Ga2O3 (R-3c): Frequency of the highest Eu infrared TO phonon with all Ga of corundum Ga2O3 replaced by Al (sapphire); up from literature values of 563-572 cm-1 with no Al by measurement -> value 633.5 cm-1
NaCl (Fm-3m, 4.2 K): Frequency of the highest of five far-infrared resonant modes assigned to F-F pairs in NaCl with 1.8 mol% of Cl replaced by F, at 4.2 K (an absolute frequency, not a shift) by measurement -> value 48.4 cm-1
AlN (P63mc, film): Frequency of the GaN-like E2(high) Raman mode in wurtzite AlN with 53% of the Al replaced by Ga; it lies below the AlN-like E2(high) mode and falls as Ga increases by measurement -> value 587 cm-1
ZrN (Fm-3m): Frequency of the optical-band Raman peak (phonon density-of-states maximum) under a pressure of 27 GPa, up from 506 cm-1 at 0.2 GPa by measurement -> value 547 cm-1
NiO (Fm-3m, film, 66 nm, 15 K): In-plane polarized zone-centre TO phonon (the strong, upper component of the magnetically split pair) of NiO at +0.48% biaxial (001) strain (positive is tensile), at about 15 K; softened from 404.5 cm-1 in a relaxed film by measurement -> value 380.9 cm-1
CdSe (F-43m, nanostructure, 0.9 nm, 77 K): Raman frequency of the Cd-S LO phonon with all the Se in CdSe replaced by S (pure CdS end member), up from 292.6 cm-1 at 30% S (0.9 nm nanoplatelets, 77 K) by measurement -> value 298.8 cm-1
AsI3 (R-3, powder, 295 K): Frequency of the Eg As-I stretching Raman mode under a pressure of 18.7 kbar at room temperature; it softens from 207.5 cm-1 at ambient pressure by measurement -> value 198.5 cm-1
ZnCu2SiS4 (Pmn21): Downward shift of the most intense A1 Raman mode when all the S is replaced by Se (Cu2ZnSiS4 to Cu2ZnSiSe4, x = 0 to 1); approximate, and positive means the frequency is lower in the selenide by measurement -> value 169 cm-1